The bandgap in GdCrO3 amounts to around 3.21 eV. GdMo6Se8 is a metallic conductor, and has no bandgap. The valence and conduction bands of GdBi2ClO4 are separated by 2.34 eV. CsHgGdSe3 possesses a bandgap of 2.54 eV. For Gd2CuO4, Eg = 1.41 eV. The valence and conduction bands of Ga0.85In0.15Se are separated by about 1.89 eV.